RuGe has a forbidden gap of 0.15 eV. Li2BaGeSe4 is a semiconductor. Its forbidden gap is approximately 2.4 eV. Another example is MgGeP2, with a forbidden gap of approximately 2.0 eV. For Ge30P16Te8, Eg = 0.62 eV.